Reported measurements

By experiment, one obtains for MgPSe3 (R-3) a unit cell of a = 6.404 Å, c = 20.194 Å. Measurements on Cs2TeI6 (Fm-3m, film) yield a unit cell of a = 11.68 Å. Measurements on RhSi (P21/c) yield a unit cell of a = 4.588 Å, b = 4.568 Å, c = 5.535 Å. Measurements on W2N3 (P63/mmc) yield a unit cell of a = 2.89 Å, c = 15.286 Å. By experiment, one obtains for HoSi2Os2 (I4/mmm) a unit cell of a = 4.125 Å, c = 9.668 Å, 16.45 Å³ per atom. Measurements on NdB6 (Pm-3m, 260 K) yield a unit cell of a = 4.126 Å. Measurements on Ni2SiO4 (Fd-3m, 296 K) yield a unit cell of a = 8.044 Å. By experiment, one obtains for CuScO2 (R-3m, 3-layer polytype, powder) a unit cell of a = 3.22 Å, c = 17.1 Å. By experiment, one obtains for GdCu2Ge2 (I4/mmm) a unit cell of a = 4.059 Å, c = 10.233 Å. By experiment, one obtains for ScSb (Fm-3m, powder, 295 K) a unit cell of a = 5.834 Å. Measurements on CsGd2Ag3Se5 (Cmcm, 153 K) yield a unit cell of b = 15.424 Å. Measurements on Ta0.494Hf0.5Nb0.006C0.96 (Fm-3m) yield a unit cell of a = 4.552 Å. Measurements on Al0.928Ge0.072Ni (Pm-3m) yield a unit cell of a = 2.887 Å. Measurements on ErTiFe11H (I4/mmm) yield a unit cell of a = 8.519 Å, c = 4.791 Å. Measurements on Mg3Al2Si3O12 (Ia-3d) yield a unit cell of a = 11.454 Å, 9.39 Å³ per atom. Measurements on KC6O3NH6SBrCl (P21/c, 293 K) yield a unit cell of 13.23 Å³ per atom.